{"formula": "TiN (Fm-3m, film): Step-edge energy per unit length of one-atom-high TiN islands on the bare TiN(001) surface (positive: energy cost relative to the flat terrace), uncertainty ±0.05 eV/Å", "source": "experimental", "value [eV/A]": 0.23}